Cd4GeSe6 is a semiconductor whose forbidden gap is about 1.77 eV. With a forbidden gap of 2.32 eV, Ag2CdGeS4 is a semiconductor. Cu1.10Ga1.09Ge0.91S4 possesses a forbidden gap of approximately 2.49 eV. What is the forbidden gap of GeZr3? It has none, as it is a metal. The accepted value for the forbidden gap of GeAs2 is 1.06 eV. EuIr4In2Ge4 has a forbidden gap of approximately 0.26 eV. SrPd2Ge2 has a forbidden gap of 0 eV. It is a metal. Tl2GeSe3's forbidden gap is 1.7 eV. Mn5Ge3 has a forbidden gap of 0 eV. It is a metal. The conduction band of Tl2GeS3 lies approximately 2.3 eV above its valence band.